{"formula": "Si3N4 (P31c, (10-10) face, load 0.98 N)", "source": "experimental", "Knoop hardness [GPa]": 34}